The accepted value for the forbidden gap of rhodium diarsenide is approximately 1.15 eV. For LuRh4B4, the forbidden gap is zero.